(NH4)2PtI6 (Fm-3m, cubic vacancy-ordered double perovskite, UV-vis absorption) by measurement -> band gap 1.36 eV
Ga0.995B0.005Se (P-6m2, optical absorption, 300 K) by measurement -> band gap 1.96 eV
AlN (P63mc, film, photoluminescence, 10 K) by measurement -> band gap 6.11 eV
PdO (P42/mmc, film, optical transmittance) by measurement -> band gap 0.8 eV
Ga0.9989Fe0.0011N (P63mc, free exciton A energy from reflectivity, 1.6 K) by measurement -> band gap 3.49 eV
LiCu3TiTe4 (P-43m, powder, diffuse reflectance) by measurement -> band gap 1.34 eV
NbO2 (I41/a, film, distorted rutile, body-centred tetragonal, optical absorption) by measurement -> band gap 0.85 eV
Mg0.04Zn0.96O (P63mc, UV-vis transmission, 300 K) by measurement -> band gap 3.36 eV
GdBi2ClO4 (P4/mmm, powder, diffuse reflectance) by measurement -> band gap 2.34 eV
Ga2O3 (R-3c, film) by measurement -> band gap 4.98 eV
BaGe7P12 (R-3, powder, diffuse reflectance) by measurement -> band gap 1.6 eV
Ba2V2O7 (P-1, powder, UV-visible absorption edge) by measurement -> band gap 3.09 eV